SrCuSF
Energy gap: 3.1 eV

rubidium fluoride (RbF)
Energy gap: 10.3 eV

LiSAF
Energy gap: 10.4 eV

potassium fluoride
Energy gap: 10.8 eV

barium copper sulfide fluoride
Energy gap: 3.2 eV

Bi₇O₅F₁₁
Energy gap: 4.05 eV

KBe₂BO₃F₂
Energy gap: 8.43 eV

RbPbCO₃F
Energy gap: 4.1 eV

LaFS0.11Se0.89
Energy gap: 2.23 eV

PrSF
Energy gap: 2.6 eV